| Compound | Gap (eV) |
|---|---|
| Cs3BAs2 | 1.8 |
| ruthenium diboride | 0 |